Band gap
- LaCoAsO: 0 eV
- ScAs: 0 eV
- CaAs3: 0.17 eV
- Cu3AsS3: 1.0 eV
- B12As2: 3.47 eV
- InAs0.81P0.19: 0.56 eV
- Ga2.25As0.75Se2.25: 1.7 eV
- Ga0.25Al0.75As: 2.0 eV
- GaAs: 1.42 eV
- GaAs0.5Sb0.5: 0.81 eV